Table 2. Bandgap of some solids
Material	$E_g$ (eV)
ScC	0
ScCuCa0.05O2	3.93